Gap
- BaTiSe3: 0.2 eV
- BaRu4Sb12: 0 eV
- BaZnBi2: 0 eV
- BaSe3: 1.6 eV
- Ba2FeBiS5: 1.28 eV
- Ba0.35Sr0.65Si2: 1.15 eV
- BaF2: 10.59 eV
- Ba2Bi3: 0 eV
- Ba2YInTe5: 1.36 eV
- BaZn(SeO3)2: 3.8 eV